Band gap
- YSeBO2: 3.45 eV
- LaPd2B2C: 0 eV
- strontium boride: 1.0 eV
- tantalum diboride (TaB2): 0 eV